Cesium lithium molybdate (Eg = 4.2 eV) is a wide-gap material. The valence and conduction bands of Li0.016Ni0.984O are separated by 3.85 eV. Li2BaSiSe4 has a wider band gap (2.47 eV) than LiMgBi (0.4 eV). The valence and conduction bands of lithium platinate (Li2PtO3) are separated by 2.3 eV. For lithium gallium nitride (Li3GaN2), the band gap is around 4.15 eV.